The energy gap is 0 eV for BaFe4Sb12, 1.3 eV for BaSi2, 5.64 eV for Ba3Lu4O9 and 3.1 eV for Ba1.812H2.618Br.